| Crystal | Bandgap (eV) |
|---|---|
| Au2Bi | 0 |
| Bi0.6Sb1.4Te3 | 0.18 |
| EuV2BiO8 | 2.64 |
| LaBiSSeO | 0.5 |